Values from experiment

Experiment gives Cu4CoGe2S7 (C2, 296 K) a unit cell of b = 5.34 Å.
Experiments find that C2H3 (C2/c, 133 K) has a unit cell of 7.89 Å³ per atom.
Experiment gives Zn4B6SeO12 (I-43m, 280 K) a unit cell of a = 7.684 Å, 9.86 Å³ per atom.
Experiment gives PrTlPd (P-62m) a unit cell of a = 7.844 Å, c = 3.93 Å, 23.27 Å³ per atom.
Experiment gives Sr11Ti10O31 (I4/mmm, film, 300 nm) a unit cell of c = 82.9 Å.
Experiment gives H11C6Cl3O2 (P-1, 203 K) a unit cell of 11.32 Å³ per atom.
Experiment gives CoH14C6O8 (P21/c, 292 K) a unit cell of 8.61 Å³ per atom.
Experiment gives MgSO4 (Pnma, powder, 300 K) a unit cell of a = 8.583 Å.
Experiments find that ThRhAl (P-62m) has a unit cell of a = 7.183 Å, c = 4.12 Å.
Experiments find that La(MnGe)2 (I4/mmm) has a unit cell of a = 4.19 Å, c = 10.95 Å.
Experiments find that Mg2.5Ni11.5P7 (P-6) has a unit cell of c = 3.557 Å.
Experiments find that RhSi (P213, powder) has a unit cell of a = 4.676 Å.
Experiment gives YNiO3 (P21/c, powder, 295 K) a unit cell of a = 5.18 Å, b = 5.516 Å.
Experiments find that ZrCo2 (Fd-3m) has a unit cell of a = 6.95 Å.
Experiments find that V4CN3 (Fm-3m) has a unit cell of a = 4.139 Å.
Experiment gives MgCo2O4 (Fd-3m, nanostructure) a unit cell of a = 8.121 Å.
Experiments find that H5C6I2N (P212121, 200 K) has a unit cell of a = 4.387 Å, b = 10.963 Å, c = 16.978 Å, 14.58 Å³ per atom.
Experiments find that SmCd (Pm-3m) has a unit cell of a = 3.771 Å, 26.81 Å³ per atom.
Experiment gives Li2CuP (P-3m1) a unit cell of a = 4.045 Å, c = 7.724 Å, 13.68 Å³ per atom.
Experiments find that H3C2Cl3 (P21/c, 100 K) has a unit cell of 15.61 Å³ per atom.
Experiment gives RbReF6 (R-3, powder) a unit cell of a = 7.64 Å.
Experiments find that Mn3Cu0.5Ni0.5N0.93 (Pm-3m, 10 K) has a unit cell of a = 3.903 Å.
Experiment gives ThTi2O6 (C2/m) a unit cell of 12.86 Å³ per atom.
Experiment gives CaCO3 (P3221) a unit cell of a = 7.124 Å, c = 25.32 Å, 12.37 Å³ per atom.